The accepted value for the energy gap of BiCuTeO is about 0.4 eV.

Bi2Te1.584S1.416 ($E_g$ = 0.2 eV) is a narrow-gap material.

$E_g$(Bi₄O₇) = 1.82 eV.

Tl₃Bi₃(PS₄)₄'s energy gap is around 1.88 eV.

Cs3(Sb0.43Bi0.57)2Br9 is a semiconductor whose energy gap is 2.11 eV.

Cesium sodium bismuth chloride is a wide-gap material whose energy gap is 3.42 eV.